Laboratory data

IrRu2 (P63/mmc) by measurement -> bulk modulus 316 GPa
Np (Pnma, polycrystal, 298 K) by measurement -> bulk modulus 119 GPa
SmTe (Fm-3m) by measurement -> bulk modulus 40 GPa
Sm2Ir2O7 (Fd-3m, powder, pyrochlore, 300 K) by measurement -> bulk modulus 200.7 GPa
HC2N3 (Cmc21, powder) by measurement -> bulk modulus 258 GPa
Ni3.04Al0.88Ta0.08 (Pm-3m, 5 K) by measurement -> bulk modulus 182 GPa
CeB6 (Pm-3m, simple cubic hexaboride, 300 K) by measurement -> bulk modulus 182 GPa
NbC (Fm-3m) by measurement -> bulk modulus 300 GPa
In2O3 (Pbca, powder) by measurement -> bulk modulus 189 GPa
WN (P-6m2, powder) by measurement -> bulk modulus 342 GPa
Zr0.942Y0.058O1.971 (P42/nmc) by measurement -> bulk modulus 190 GPa
MgH18SO13 (P21/c, powder, 240 K) by measurement -> bulk modulus 19.5 GPa
GeN2 (Pa-3) by measurement -> bulk modulus 284 GPa
HoB4 (P4/mbm, powder) by measurement -> bulk modulus 195 GPa
ZnO (Fm-3m, powder, 300 K) by measurement -> bulk modulus 202.5 GPa
NiO (R-3m, 298 K) by measurement -> bulk modulus 173.7 GPa
CsNiCl3 (P63/mmc, 295 K) by measurement -> bulk modulus 22 GPa
Mg0.23Mn0.77Cr2O4 (Fd-3m) by measurement -> bulk modulus 192.9 GPa
Mg2TiO4 (Fd-3m, powder, cubic inverse spinel, 300 K) by measurement -> bulk modulus 166 GPa
LiBH4 (Pnma) by measurement -> bulk modulus 14.5 GPa
Ca(HO)2 (P-3m1) by measurement -> bulk modulus 31.6 GPa
SiO2 (C2/c, coesite-I (monoclinic)) by measurement -> bulk modulus 103 GPa
B50N2 (P-4n2, powder, tetragonal, alpha-tetragonal boron type, 300 K) by measurement -> bulk modulus 167 GPa
EuTiO3 (I4/mcm, powder, 295 K) by measurement -> bulk modulus 190.3 GPa